It takes around 2.6 eV to lift an electron across the band gap of AgBr.

What is the band gap of NbBr5? It is 2.0 eV.

What is the band gap of AgBr0.75I0.25? It is 2.45 eV.

The conduction band of CsPbBr0.3Cl2.7 lies 2.86 eV above its valence band.